Table 6. Band gap of some solids
Material	E_g (eV)
K2Cu2GeS4	2.3
AgInGeSe4	1.58
GeIrLa	0
NdAl4Ge2Au	0